The band gap in KTaN2 amounts to 2.5 eV. K2Pb3C3O9F2 exhibits a band gap of 4.32 eV.